| Compound | Eg (eV) |
|---|---|
| thulium (Tm) | 0 |
| CeTmS3 | 1.3 |
| B4Ir4Tm | 0 |
| TmV2BiO8 | 2.61 |
| SrTmCuS3 | 2.57 |
| UNi2 | 0 |
| UAl2Si2 | 0 |
| uranium tetraboride | 0 |
| UFe2Ge2 | 0 |
| uranium trialuminide | 0 |